Pb10Ag3Sb11S28 exhibits a forbidden gap of around 1.39 eV.

The accepted value for the forbidden gap of Ag2ZnGeS4 is 2.5 eV.

The forbidden gap in Ag2SrSiS4 amounts to 2.08 eV.

The forbidden gap in Ag2ZrF2(SeO3)2 amounts to 3.12 eV.

Silver orthothioantimonite (Ag3SbS3) has a forbidden gap of 1.8 eV.

The forbidden gap of Ag2MnSnS4 is about 2.0 eV.

Ag5P(S2Cl)2 is a semiconductor. Its forbidden gap is about 2.71 eV.

AgTe has a 0.73 eV forbidden gap.

PrAg2In has a forbidden gap of 0 eV. It is a metal.

Take the forbidden gap of AgGaO2 (β) to be 2.18 eV.